{"formula": "NpO2 (Fm-3m, 298.15 K)", "source": "lab-measured", "heat capacity [J/(mol K)]": 66.21}
{"formula": "Ta (Im-3m, 295 K)", "source": "lab-measured", "heat capacity [J/(mol K)]": 25.33}
{"formula": "Pu2O3 (P-3m1, 298.15 K)", "source": "lab-measured", "heat capacity [J/(mol K)]": 117}
{"formula": "TiH2 (I4/mmm, 295 K)", "source": "lab-measured", "heat capacity [J/(mol K)]": 30.12}
{"formula": "CdO (Fm-3m, 298.15 K)", "source": "lab-measured", "heat capacity [J/(mol K)]": 43.4}
{"formula": "HoMnO3 (P63cm, 298 K)", "source": "lab-measured", "heat capacity [J/(mol K)]": 105.7}
{"formula": "Cr2NiO4 (I41/amd, polycrystal, 298.15 K)", "source": "lab-measured", "heat capacity [J/(mol K)]": 141.6}
{"formula": "CaMoO4 (I41/a, 298.15 K)", "source": "lab-measured", "heat capacity [J/(mol K)]": 115}